What is the bandgap of Ag₂Ta₄O₁₁? It is approximately 3.9 eV. For Ta₃Rh, the bandgap is zero. What is the bandgap of Ta₃Si? It has none, as it is a metal. Terbium tantalate is a wide-gap material with a bandgap of 4.0 eV. The bandgap in SbTaO₄ amounts to 3.7 eV. Strontium hexaaluminate has a wider bandgap (7.6 eV) than strontium metaniobate (4.18 eV). For Ba0.4Sr0.6Nb2O6, the bandgap is around 3.35 eV. The valence and conduction bands of strontium hexaboride (SrB₆) are separated by 1.0 eV. SrCu₂As₂ is metallic, so its bandgap is 0 eV.